Laboratory data

As measured, Sn(PS3)2 (R3) is found to have a work function of 4.56 eV.

TaSi2 (P6222) was studied experimentally, and its work function equals 4.75 eV.

As measured, Pd (Fm-3m, (111) face) is found to have a work function of 5.44 eV.

CoSi2 (Fm-3m, film, (111) face) was studied experimentally, and its work function equals 4.75 eV.

As measured, TiO2 (I41/amd, (101) face) is found to have a work function of 5.23 eV.

As measured, Nd (P63/mmc, film, 295 K) is found to have a work function of 3.2 eV.

As measured, FeSe (P4/nmm, film, 11 nm, (001) face, 300 K) is found to have a work function of 5.1 eV.

Rh (Fm-3m, (110) face) was studied experimentally, and its work function equals 4.86 eV.